CeFe₉Si₄
Band gap: 0 eV

CePd₂Ga
Band gap: 0 eV

CeNbO₄
Band gap: 3.25 eV

CsSnBr2.01Cl0.99
Band gap: 2.1 eV

KCl
Band gap: 8.5 eV

Pb₅(VO₄)₃Cl
Band gap: 2.99 eV